| Crystal | Band gap (eV) |
|---|---|
| Fe10Ti10O35 | 2.5 |
| Ba3GeO | 0.58 |
| Ca3Mn2O7 | 1.29 |
| Y2NiMnO6 | 1.68 |
| HfO2 | 5.8 |
| VOCl | 2.0 |
| CsMg0.25W1.75O6 | 3.5 |
| Li2MnO3 | 2.17 |
| Cd(SbO3)2 | 3.48 |
| BaIrO3 | 0.15 |